The bandgap is 2.8 eV for YIG (Y3Fe5O12) and 2.3 eV for BaY2NiO5.